Table 4. Band gap of some solids
Material	Eg (eV)
Zn3Pb3TeV2O14	3.68
CsPb2Cl3.57Br1.43	4.1